Mn5Si3 is a metallic conductor, and has no band gap.

For SiP2, E_g = 2.0 eV.

CrSi has a band gap of 0 eV. It is a metal.

LaRhSi is a metallic conductor, and has no band gap.

With a band gap of 3.0 eV, SiC (α) is a semiconductor.

The band gap of Ce2Re3Si5 is 0 eV, as it is metallic.

BaGa2SiS6 possesses a band gap of 3.75 eV.

PrSi2 is a metal, with no band gap.

Ta2Si is a metal, with no band gap.

Sr3MgSi2O8 is an insulator whose band gap is about 5.96 eV.